By experiment, one obtains for Ba0.995Ce0.005TiO3 (P4mm, doped, tetragonal perovskite, 296 K) a unit cell of a = 3.994 Å, c = 4.025 Å.